| Material | Band gap (eV) |
|---|---|
| In6S7 | 0.64 |
| ThIr | 0 |